{"formula": "Bi2Fe4O9 (Pbam, 295 K)", "source": "experimental", "elastic constant C23 [GPa]": 63}
{"formula": "Ca0.96Na0.02Mg0.93Fe0.03Cr0.02Si2O6 (C2/c, 298 K)", "source": "experimental", "elastic constant C23 [GPa]": 61}